Bandgap
- cobaltous iodate (Co(IO₃)₂): 3.7 eV
- Co(SiP)₃: 1.46 eV
- cobalt diphosphide: 0.34 eV
- CoNi₂S₄: 0 eV
- dicobalt boride: 0 eV
- U₃Sb₄Co₃: 0 eV